V5Al8 is metallic, so its energy gap is 0 eV.

The energy gap of CsVO3 is 3.1 eV.

VH0.5 is metallic, so its energy gap is 0 eV.

V3Sb is a metallic conductor, and has no energy gap.